The band gap of RbGaGeS₄ is approximately 3.26 eV.

What is the band gap of MgGa₂Se₄ (I-4)? It is 2.96 eV.

AgAl0.2Ga0.8O2 possesses a band gap of about 2.31 eV.

CuGa0.3Al0.7O2 is a semiconductor. Its band gap is 2.1 eV.

How wide is the band gap in Zn₃Ga₂Te₆? It's 1.53 eV.

The band gap is 3.02 eV in CsGaSnS₄, against 1.6 eV in Ga2.5As1.5Se1.5.

Zinc gallium telluride (ZnGa₂Te₄) is a semiconductor. Its band gap is approximately 1.35 eV.

The accepted value for the band gap of Ga0.5In0.5As is 0.72 eV.

How wide is the band gap in Ga₂SeTe₂? It's approximately 1.27 eV.